Reported measurements

PtBi2 (P31m, trigonal layered, in the basal plane, 300 K) by measurement -> resistivity 77 μΩ cm
ScB2 (P6/mmm, 295 K) by measurement -> resistivity 15 μΩ cm
AlBMo (Cmcm, polycrystal, 300 K) by measurement -> resistivity 36 μΩ cm
PtSi (Pnma, film, 110 nm, orthorhombic, 295 K) by measurement -> resistivity 40 μΩ cm
Al3V (I4/mmm, 300 K) by measurement -> resistivity 100 μΩ cm
UIr3 (Pm-3m, polycrystal, 300 K) by measurement -> resistivity 34 μΩ cm
Tb (P63/mmc, in the basal plane, 295 K) by measurement -> resistivity 124 μΩ cm
Co3(SnS)2 (R-3m, in the basal plane, 295 K) by measurement -> resistivity 337 μΩ cm